With a band gap of 0.06 eV, CeFe2Al10 is a narrow-gap material.

Ce3Sn7 has no band gap: it is a metal.

CePd2Al has a band gap of 0 eV. It is a metal.

Ce2IrIn8 is a metal, with no band gap.

Eg(Ce2Te3) = 1.2 eV.

CePt2Si2 has a band gap of 0 eV. It is a metal.

CeSb2 is metallic, so its band gap is 0 eV.

The band gap of CeRh3 is 0 eV, as it is metallic.

Ce4Sb3 is a metal (Eg = 0 eV).

The band gap of KCeSe4 is approximately 1.59 eV.